Reported measurements

CaF2 (Fm-3m): Initial slope da/dx of the cubic lattice constant with La fraction x in fluorite Ca1-xLaxF2+x (La on Ca sites, charge balanced by interstitial F); positive means expansion. It is the linear term of the fit to X-ray data, a = 5.46295 + 0.597x + 0.134x^2 Å by measurement -> value 0.597 Å per unit La fraction x